FeSi (P213): Critical concentration of Al on Si sites above which insulating FeSi has metallic low-temperature conductivity, assuming one hole per Al (uncertainty 1.1e20 cm-3; FeSi1-xAlx is metallic for x of 0.01 and above) by measurement -> value 3.3 1e20 cm-3